Laboratory data

composition, source, unit cell
"C7H10B2O5 (P-1, 100 K)", measured, 9.50 Å³ per atom
"Sr3Ti2O7 (I4/mmm, film, 300 nm)", measured, c = 20.29 Å
HoAs (Fm-3m), measured, "a = 5.771 Å, 24.02 Å³ per atom"
NdScSi (I4/mmm), measured, "a = 4.289 Å, c = 15.705 Å"
"GdSn1.17Ge0.83 (Cmcm, 120 K)", measured, "a = 4.301 Å, b = 16.441 Å, c = 4.094 Å"
CaCuSiH2O5 (P21/c), measured, 10.56 Å³ per atom
"MgMnO3 (R-3, powder)", measured, "a = 4.943 Å, c = 13.725 Å"
"Co(ReO4)2 (P-3m1, 295 K)", measured, c = 6.12 Å
Mg3(PO4)2 (P21/c), measured, a = 5.07 Å
PrZnPO (R-3m), measured, "a = 3.986 Å, c = 31.054 Å"
Gd3MnAl3Ge2 (P-62m), measured, "a = 7.024 Å, c = 4.258 Å"
AlCdCl4 (P-1), measured, c = 9.352 Å
LaSi (Pnma), measured, "a = 8.38 Å, b = 3.99 Å, c = 6.02 Å, 25.16 Å³ per atom"
"C6H18Cl6N2Pb (Pna21, phase III, orthorhombic layered Ruddlesden-Popper perovskite, 190 K)", measured, "a = 16.222 Å, b = 26.432 Å, c = 7.639 Å"
"C10H7ClN2O2 (P21, 296 K)", measured, 10.80 Å³ per atom
"Na0.99Cr0.99Ti1.01O4 (Pnma, 298 K)", measured, "a = 9.102 Å, b = 2.934 Å, c = 10.668 Å"
"YCrB4 (Pbam, 294 K)", measured, "a = 5.942 Å, b = 11.483 Å, c = 3.464 Å"
"ZnH14C6N4O6 (P-1, 297 K)", measured, 9.57 Å³ per atom
"LiMnO2 (C2/m, powder)", measured, "a = 5.439 Å, b = 2.809 Å, c = 5.388 Å"
"Na3Ca2BiO6 (Fddd, 294 K)", measured, "a = 6.704 Å, b = 9.625 Å, c = 19.947 Å, 13.41 Å³ per atom"
"Zn2P2O7 (C2/c, 350 K)", measured, 11.02 Å³ per atom
PrIO (P4/nmm), measured, "a = 4.086 Å, c = 9.162 Å"
"CuH9C4SCl (P21/c, 184 K)", measured, 9.77 Å³ per atom
Na4Al3Si3ClO12 (P-43n), measured, "a = 8.881 Å, 15.23 Å³ per atom"